For Na3C3N3O3, the band gap is 5.06 eV. Nb2AlC is a metal, with no band gap.